Dy2O3 is characterized by an energy gap of approximately 5.0 eV. MgCu2 has no energy gap: it is a metal. The accepted value for the energy gap of CuTeCl is approximately 1.4 eV. For Sr2ScO3CuSe, Eg = 2.95 eV. YCu2 is a metallic conductor, and has no energy gap. Take the energy gap of CuWO4 to be 2.3 eV. Cu5Zn8 is a metal (Eg = 0 eV). What is the energy gap of CuIn2Se3.5? It is 1.22 eV. Take the energy gap of CuBiS2 to be around 1.65 eV. Sr2CuO3 exhibits an energy gap of about 1.5 eV.